Reported measurements

- CsCrP2S7 (C2, 290 K): unit cell (experimental) 24.93 Å³ per atom
- EuC2 (C2/c, powder, 298 K): unit cell (experimental) a = 7.008 Å, b = 4.41 Å, c = 7.593 Å
- TiCo2Sn (Fm-3m): unit cell (experimental) a = 6.067 Å, 13.96 Å³ per atom
- Ti3Bi4O12 (Fmmm): unit cell (experimental) a = 5.41 Å, b = 5.448 Å, c = 32.84 Å, 12.74 Å³ per atom
- Ba2CaMoO6 (Fm-3m): unit cell (experimental) a = 8.38 Å, 14.71 Å³ per atom
- CsPbI3 (Pnma, 295 K): unit cell (experimental) a = 10.45 Å, b = 4.796 Å, c = 17.76 Å
- Sr5Al9 (R-3m): unit cell (experimental) a = 5.881 Å, c = 35.71 Å, 25.47 Å³ per atom
- Sr0.8La0.2CuO2 (P4/mmm, film): unit cell (experimental) c = 3.407 Å
- Cr0.29Mn0.71S (Fm-3m): unit cell (experimental) a = 5.189 Å
- Re0.9W0.1 (P63/mmc): unit cell (experimental) a = 2.766 Å, c = 4.494 Å
- TiNi (P21/m): unit cell (experimental) 13.64 Å³ per atom
- FeSi (P213, powder, cubic B20 (FeSi type)): unit cell (experimental) a = 4.488 Å
- Gd2O3 (C2/m, powder): unit cell (experimental) a = 14.06 Å, b = 3.572 Å, c = 8.75 Å
- Ta4Se9I8 (Pna21, 293 K): unit cell (experimental) a = 14.325 Å, b = 14.844 Å, c = 13.06 Å, 33.06 Å³ per atom
- Mn2CoSn (F-43m, polycrystal): unit cell (experimental) a = 6.059 Å
- PrN (Fm-3m): unit cell (experimental) a = 5.115 Å, 16.73 Å³ per atom